The bandgap is 4.64 eV for Ba₂In₂Si₃O₁₀S, 0 eV for CaPtIn₂, 0 eV for Ce₂CoIn₈, 0 eV for CoIn₈Y₂, 1.58 eV for AgInGeSe₄ and 1.21 eV for thallium indium selenide.